{"formula": "RbMnF3 (Pm-3m): Approximate slope of the cubic-to-tetragonal (MnF6 octahedral rotation) transition temperature at the K-rich end of Rb(y)K(1-y)MnF3, relative to 184 K in pure KMnF3: Tc(y)/Tc(0) is about 1 - 2y for Rb fraction y up to 0.15 (K fraction 0.85 to 1). Negative means that Rb lowers the transition temperature, so replacing more Rb by K raises it", "source": "experimental", "value [fractional change of Tc per unit Rb fraction]": -2}